Measured properties

Researchers measured NdFe2Ge2 (I4/mmm, of the Nd moments, at 2 K, from the anisotropy of the magnetisation, on a single crystal, for Nd) and found that its direction of the moments is along c. Researchers measured DyFeO3 (Pnma, of the Fe moments, below 41 K, by neutron diffraction, on a single crystal, for Fe) and found that its direction of the moments is along the 5.6 Å axis. When Cr2Si2Tb (I4/mmm, of the Cr moments, by neutron diffraction, for Cr) is measured, the direction of the moments is along c. When EuMg2Bi2 (P-3m1, at 4 K, by neutron diffraction, on a single crystal) is measured, the direction of the moments is in the basal plane. Researchers measured RbMnAs (P4/nmm, at 10.6 K, by neutron diffraction, on a powder) and found that its direction of the moments is along c. Researchers measured CuRh2O4 (I41/amd, of the Cu moments, turning in a helix along c, at 4 K, by neutron diffraction, on a powder, for Cu) and found that its direction of the moments is in the basal plane. When LiCoPO4 (Pnma, tilted slightly towards the 4.7 Å axis, at a low temperature, by neutron diffraction, on a single crystal) is measured, the direction of the moments is along the 5.9 Å axis. When CeMnAsO (P4/nmm, but along c for Mn above 35 K, at 2 K, by neutron diffraction, on a powder) is measured, the direction of the moments is in the basal plane. Researchers measured Pr2Re3Si5 (P4/mnc, of the Pr moments, at 2 K, by magnetic susceptibility and magnetisation, on a single crystal, for Pr) and found that its direction of the moments is along c.